Take the band gap of tellurium(IV) oxide (TeO2) to be 3.8 eV.

For GeO2 (rutile), the band gap is around 4.68 eV.

Eg(Sr3.00N0.92O0.060Sb1.00) = 1.15 eV.

CeSbSe2O is characterized by a band gap of 0.6 eV.